ZnTiO3 (E_g = 3.1 eV) is a wide-gap material. For TiO2 (rutile), the bandgap is 3.0 eV. PRuTi is a metallic conductor, and has no bandgap. Take the bandgap of TiOBr to be 1.65 eV. The valence and conduction bands of Sr0.95Ti0.95Cu0.05O3 are separated by 3.27 eV. For TiB, the bandgap is zero.